Measured properties

| composition | Vickers hardness [GPa], lab-measured |
|---|---|
| Mn2.66Rh5B2 (P4/mbm) | 5.8 |
| Mn2AlB2 (Cmmm, polycrystal, 97.2% dense, load 9.8 N) | 8.7 |
| CaMgC2O6 (R-3, load 0.98 N) | 3.9 |
| Au5Sn (R3, load 0.49 N) | 1.3 |
| CoNi (Fm-3m, load 4.9 N) | 0.86 |
| HoB12 (Fm-3m, load 0.49 N) | 28 |
| NH6PO4 (I-42d) | 0.73 |